Consider CaAs₃, which has a bandgap of approximately 0.17 eV.

ZnAs₂ is known to have a bandgap of 0.92 eV.